Table 7. Band gap of some solids
Material	Eg (eV)
La2Co2Se2O3	1.4
Zn4B6O12Se	4.42